The band gap is 0 eV for YOs3B2, 0 eV for Y2I2C2, 0.72 eV for Cu3YTe3 and 4.7 eV for Sr2YTaO6.